In2FeS4
Energy gap: 1.38 eV

Ca3Fe2Cl2O5
Energy gap: 2.08 eV

Co2FeGa
Energy gap: 0 eV

FeGe
Energy gap: 0 eV

FeBe2
Energy gap: 0 eV

FeP2
Energy gap: 0.37 eV

Ho(FeGe)2
Energy gap: 0 eV

PbFe12O19
Energy gap: 2.3 eV

Fe2O3
Energy gap: 2.2 eV

FeSi
Energy gap: 0.06 eV